Values from experiment

formula & method & anomalous hall conductivity [S/cm] \\
\hline
LaCrGe3 (P63/mmc, in size, with the magnetisation along c, the easy axis, at 2 K, from the Hall and longitudinal resistivities, on a single crystal) & experiment & 1160 \\